Experimental results

Experiment gives DyVO4 (I41/amd, powder) a unit cell of a = 7.148 Å, c = 6.308 Å.
Experiment gives C11H8BrNO3 (P-1, 93 K) a unit cell of 11.15 Å³ per atom.
Experiments find that C7H3BrO (P-1, 100 K) has a unit cell of 11.91 Å³ per atom.
Experiment gives Na2ZrSi4O11 (C2/c) a unit cell of 12.78 Å³ per atom.
Experiment gives Sc2Mn2O7 (Fd-3m, powder) a unit cell of a = 9.597 Å.
Experiment gives La5Sn3Cl (P63/mcm) a unit cell of c = 6.89 Å.
Experiments find that MnH8C6N8O4 (Pnnm, 293 K) has a unit cell of a = 5.599 Å, b = 14.232 Å, c = 7.401 Å, 10.92 Å³ per atom.
Experiment gives AgH11C4S3O3 (P21/c, 200 K) a unit cell of 11.13 Å³ per atom.
Experiments find that V0.5Nb1.5SC (P63/mmc, 293 K) has a unit cell of a = 3.268 Å, c = 11.393 Å.
Experiment gives C8H5NiS5 (P21, 293 K) a unit cell of 14.36 Å³ per atom.
Experiments find that CoSnRh2 (I4/mmm) has a unit cell of a = 4.14 Å, c = 6.9 Å.
Experiments find that C7H7NO2S4 (P21/c, powder, 100 K) has a unit cell of a = 6.239 Å, b = 3.993 Å, c = 40.372 Å.
Experiments find that YbPt3 (Pm-3m) has a unit cell of a = 4.04 Å, 16.48 Å³ per atom.
Experiment gives NdPO4 (P21/c) a unit cell of b = 6.95 Å.
Experiments find that MnGaPt (P63/mmc, powder, 300 K) has a unit cell of a = 4.331 Å, c = 5.574 Å.
Experiments find that AlPt (P213, powder, FeSi type) has a unit cell of a = 4.863 Å.
Experiments find that LiInTe2 (I-42d) has a unit cell of a = 6.398 Å, c = 12.46 Å.
Experiments find that PbHf0.2Ti0.8O3 (P4mm, 300 K) has a unit cell of a = 3.941 Å, c = 4.104 Å.
Experiment gives Al2Au (Fm-3m) a unit cell of a = 5.999 Å.
Experiment gives Co3Sn0.9In1.1S2 (R-3m) a unit cell of a = 5.314 Å, c = 13.493 Å.
Experiments find that Na3NbO4 (C2/m, 300 K) has a unit cell of 12.25 Å³ per atom.
Experiment gives TiPbO3 (P4mm, 158 K) a unit cell of a = 3.899 Å, c = 4.167 Å, 12.67 Å³ per atom.
Experiment gives CoV2O6 (C2/m, powder) a unit cell of a = 9.25 Å, b = 3.503 Å, c = 6.617 Å.
Experiments find that C4H5N3I2 (P-1, 150 K) has a unit cell of 14.32 Å³ per atom.
Experiment gives CuSe3I (R-3m) a unit cell of a = 14.079 Å, c = 14.187 Å, 27.06 Å³ per atom.
Experiment gives LiVPO4F (P-1) a unit cell of a = 5.169 Å, b = 5.309 Å.
Experiments find that CON6 (Pnma, 150 K) has a unit cell of a = 5.431 Å, b = 5.797 Å, c = 13.8 Å, 13.58 Å³ per atom.
Experiments find that ScMnGe (P-62m) has a unit cell of a = 6.677 Å.
Experiment gives C3H7O2N (P-1) a unit cell of 9.91 Å³ per atom.
Experiment gives Li2PdF6 (P21/c) a unit cell of 10.73 Å³ per atom.
Experiment gives CaGa4O7 (C2/c) a unit cell of 13.36 Å³ per atom.
Experiments find that K3IO (Pm-3m) has a unit cell of a = 5.283 Å.